TlInSe2 (I4/mcm, at 1150 nm, along c) | experimental | refractive index 3.3